LaCo2P2 has no bandgap: it is a metal. How wide is the bandgap in InAs0.81P0.19? It's 0.56 eV. CdGeP2 is characterized by a bandgap of 1.8 eV. The accepted value for the bandgap of CeRu4P12 is 0.08 eV.